Energy gap
- NiZr2: 0 eV
- Ni3Si: 0 eV
- LuNi2B2C: 0 eV
- LaNi2Ge2: 0 eV
- U3Bi4Ni3: 0.1 eV
- Mg2NiH4: 1.68 eV